Laboratory data

composition	unit cell (lab-measured)
NaCa2Fe5Si8O24 (C2/m)	11.70 Å³ per atom
AuCl2 (P-1)	25.38 Å³ per atom
BaAl4 (I4/mmm, body-centred tetragonal BaAl4 type)	a = 4.566 Å, c = 11.278 Å
Eu3SiO (Pnma, 100 K)	a = 7.038 Å, b = 9.95 Å, c = 7.014 Å
Cs3AuO (P63/mmc)	a = 7.83 Å
Rh8C20O19 (P-1)	16.27 Å³ per atom
Tl2CuC2O6 (P21/c)	14.33 Å³ per atom
Zn0.95Mg0.05O (P63mc)	a = 3.251 Å, c = 5.207 Å
FeAsH4O6 (Pbca, 293 K)	a = 8.942 Å, b = 10.075 Å, c = 10.339 Å, 9.70 Å³ per atom
Fe3MnV8O16 (Fd-3m)	a = 8.453 Å
Gd3SbO3 (C2/m, 293 K)	19.30 Å³ per atom
C2H8O5NCl (P21/c, 293 K)	9.26 Å³ per atom
MgZn2 (P63/mmc)	a = 5.221 Å, c = 8.567 Å
NaSrMn2F7 (Fd-3m, 293 K)	a = 10.801 Å
La3BiC2 (P21/m, 290 K)	a = 4.526 Å, b = 10.397 Å, c = 6.83 Å
Co21.44Sn1.56B6 (Fm-3m)	a = 10.555 Å
Cr3Se4 (C2/m)	c = 6.299 Å
BaSO4 (Pnma, powder)	c = 7.155 Å
C12H7Cl3 (P-1, 90 K)	12.06 Å³ per atom
C8H14O4 (P1, 296 K)	a = 5.73 Å, b = 6.349 Å, c = 6.496 Å
SrAl2Se4 (Cccm)	b = 10.82 Å
Li2Ce2Ge3 (Cmcm, 200 K)	a = 4.472 Å, b = 18.825 Å, c = 6.942 Å, 20.88 Å³ per atom
C8H8FNO (Cc, 294 K)	10.22 Å³ per atom
CePtSn (P-62m, powder)	a = 7.569 Å, c = 4.152 Å